Laboratory data

Measurements on TbMnPO (P4/nmm) yield a unit cell of a = 3.92 Å, c = 8.485 Å.